| Material | Band gap (eV) |
|---|---|
| Pb3P2S8 | 2.4 |
| Sm2Ti2S2O5 | 2.0 |
| Pb2P2S6 | 2.57 |
| KCuCe2S6 | 1.8 |
| Tl2Sn(AsS3)2 | 1.68 |
| Cu2SrGeS4 | 2.8 |
| C18H14N2O2S2 | 2.46 |
| RbCuZrS3 | 1.44 |
| BiCuSO | 1.07 |
| HfS0.8Se1.2 | 1.54 |